| Crystal | Band gap (eV) |
|---|---|
| Ba₃SiSe₅ | 2.58 |
| USi₃ | 0 |
| Na₃Si₁₇ | 0 |
| Si₄P₄Ru | 1.9 |
| TbCo₉Si₄ | 0 |
| PdSi | 0 |